Consider Ga0.917In0.083As0.079Sb0.921, which has a gap of around 0.62 eV. Sr2GaSbO6 possesses a gap of 3.83 eV. How wide is the gap in cesium antimony iodide? It's 2.04 eV. Cs3Bi0.4Sb1.6Br9 possesses a gap of about 2.47 eV. The accepted value for the gap of NaSb3F10 is approximately 5.0 eV. GeSbBiTe4 exhibits a gap of approximately 0.2 eV. Another example is Y4GaSbS9, with a gap of around 2.06 eV. With a gap of approximately 3.83 eV, C2H8CdI2N4S2 is a wide-gap material. Consider Bi2Te1.584S1.416, which has a gap of about 0.2 eV. Take the gap of KYGeS4 to be 3.15 eV.